The accepted value for the band gap of Gd3Ga3Al2O12 is 5.96 eV.

LaAl3Pd2 is metallic, so its band gap is 0 eV.

The band gap of Al8Fe4Np is 0 eV, as it is metallic.

Consider cadmium thioaluminate (CdAl2S4), which has a band gap of about 4.2 eV.

What is the band gap of Er2Al3Si2? It has none, as it is a metal.

Al0.28In1.72Se3 (E_g = 2.0 eV) is a semiconductor.